PbO (Pbcm, powder): In-plane lattice constant a of PbO in the tetragonal P4/nmm structure (litharge). The Pbcm form (massicot) has a = 5.893, b = 5.490 and c = 4.753 A | measured | value 3.975 A
TiO2 (I41/amd, powder, 295 K): Mean Zr-O bond length (six O neighbours) around Zr on a Ti site in anatase with 1 mol% Zr, about 0.1 A longer than Ti-O in pure anatase | measured | value 2.047 A
HgSe (F-43m): Longest of the three pairs of Hg-Se neighbour distances in HgSe after its change from zinc blende to the trigonal cinnabar structure (P3121/P3221), measured under a pressure of 2.25 GPa | measured | value 3.299 A
BaO2 (I4/mmm, powder, 295 K): Lattice constant c of tetragonal BaO2 under a pressure of 6.8 GPa (6.8476 Å at ambient pressure in the same work) | measured | value 6.7287 A
SnO2 (P42/mnm, film): Distance from Pt on the Sn site to its nearest Sn neighbours (edge-sharing octahedra, along c) in rutile SnO2 with 5 at% Pt (the matching Sn-Sn distance in undoped SnO2 is 3.16 A) | measured | value 3.13 A
Ba2N (R-3m, powder, 295 K): Lattice constant c (hexagonal axes) of R-3m Ba2N under a pressure of 1.0 GPa at room temperature (the value itself, not a change) | measured | value 22.079 A
Mn3PdN (Pm-3m, powder, 400 K): Cubic lattice constant in the paramagnetic state at 400 K, above the Néel temperature of 316 K (thermal expansion included) | measured | value 3.997 A
TiO2 (P21/c, powder): Lattice constant b of baddeleyite-type (P21/c) TiO2 with half of the Ti replaced at random by Hf, under a pressure of 8.65 GPa at room temperature (not a zero-pressure value) | measured | value 4.945 A
CaIrO3 (Cmcm, powder): Lattice constant c (Cmcm) under 9.72 GPa at room temperature, down from 7.3021 Å at zero pressure | measured | value 7.2111 A
TiZnO3 (R-3, powder): Longer of the two (Zn,Mg)-O bond lengths, averaged over Zn and Mg on the shared site, in ilmenite ZnTiO3 with 80% of the Zn replaced by Mg (absolute length; it shortens as Mg is added, from 2.258 A at 20% Mg) | measured | value 2.201 A
MgB2 (P6/mmm, polycrystal, 295 K): In-plane lattice constant a at room temperature of Mg0.5Al0.5B2, the naturally ordered MgB2/AlB2 superlattice in which single Mg and Al planes alternate along c (n = 1); pure MgB2 has 3.0857 A in the same work | measured | value 3.052 A
MoP (P-6m2, powder): Lattice constant a under a hydrostatic pressure of 20.1 GPa at room temperature (down from 3.2259 A at ambient pressure) | measured | value 3.1237 A
ReO3 (Pm-3m): Mean Re-O bond length in the hexagonal P6322 polymorph of ReO3 recovered to ambient pressure, at room temperature; longer than the 1.8735 A of cubic Pm-3m ReO3 | measured | value 1.906 A
InCuS2 (I-42d): Lattice constant a of CuInS2 in the metastable tetragonal CuAu-type structure (P-4m2) instead of chalcopyrite (I-42d), for the one-formula-unit cell, whose a corresponds to the chalcopyrite a divided by sqrt(2); the value itself, not a difference | measured | value 3.9324 A
BN (P-6m2, film, 1 layer): Si-N distance projected onto the sheet plane (not the full bond length) between an isolated Si atom substituting for B in monolayer h-BN and its nearest N neighbours; about 0.1 A longer than the B-N bond of about 1.45 A in the undoped sheet | measured | value 1.55 A
VSe2 (P-3m1, powder, 295 K): Lattice constant a at room temperature of bulk 1T-VSe2 in its paramagnetic state (the same sample showed no clear magnetic order at the lowest temperatures measured) | measured | value 3.3584 A
B13C2 (R-3m, 293 K): Length of the B-B bond between polar atoms of neighbouring icosahedra under quasi-hydrostatic compression of 20 GPa, shortened from 1.7131 Å at ambient pressure | measured | value 1.6649 A
NiO (R-3m, powder): Cubic rock-salt cell edge of NiO with a nominal 3.1% of Ni replaced by Li, down from 4.17 A undoped | measured | value 4.168 A
CuI (F-43m, film): Out-of-plane lattice constant of a CuI film at the end of a Te ion implantation series (up to 3e15 ions/cm2, a few percent Te at the depth peak), down by 0.034 A from 6.075 A unimplanted; the authors attribute the fall to strain relaxation by the collision cascade and to point defects, so it is not a pure dopant size effect | measured | value 6.041 A
SnP (I4mm): Lattice constant a of the layered trigonal (P-3m1) polymorph of SnP, with two formula units per hexagonal cell | measured | value 4.3922 A
La2O3 (Ia-3, powder): Lattice constant a of La2O3 in the hexagonal A-type phase (P-3m1, one formula unit per cell), the stable alternative to the cubic Ia-3 phase | measured | value 3.9381 A
Te2Pd (P-3m1, powder): Lattice constant a under a hydrostatic pressure of 7.95 GPa at room temperature, down from 4.0441 A at zero pressure | measured | value 3.9468 A
U3Si (Pm-3m): Lattice constant a of cubic U3Si (Pm-3m, 4-atom cell), the high-temperature form found above about 780 °C, before its change to tetragonal I4/mcm on cooling | measured | value 4.346 A
CdTe (F-43m, powder): Se-Cd nearest-neighbour bond length around Se substituting for Te in CdTe (4% of Te sites); shorter than the host Cd-Te bond of 2.806 Å, so the Cd neighbours relax inward | measured | value 2.67 A